For LiCu₃TiTe₄, the bandgap is 1.34 eV. Li₂Ti₆O₁₃ is characterized by a bandgap of 3.52 eV. TiAl is a metallic conductor, and has no bandgap. Another example is Bi₂Ti₄O₁₁, with a bandgap of around 3.24 eV.